It takes 1.88 eV to lift an electron across the bandgap of Sr2InO3CuSe. Cu1.92Zn0.98Ge0.18Si0.85Se4 is a semiconductor whose bandgap is 1.95 eV. The valence and conduction bands of GeS0.63Se0.37 are separated by about 1.42 eV. It takes 2.54 eV to lift an electron across the bandgap of Li2In2SiSe6.